Tb2Mo3Si4 is metallic, so its band gap is 0 eV.

Another example is Bi2Mo0.94W0.06O6, with a band gap of 2.56 eV.

For Ba2MgMoO6, E_g = 2.7 eV.

Mo6S8 has no band gap: it is a metal.

MoBe12 is a metal, with no band gap.

YMoB4 is a narrow-gap material. Its band gap is about 0.28 eV.